Consider CuBr, which has a band gap of around 2.99 eV.

Cs3Sb2Br9 is characterized by a band gap of around 2.36 eV.

The valence and conduction bands of CrBr3 are separated by 1.48 eV.

Cs2SnCl2.57Br3.43's band gap is 3.51 eV.

Consider Cs2SnGeBr6, which has a band gap of around 1.9 eV.

Consider Cs2TeBr4I2, which has a band gap of about 1.73 eV.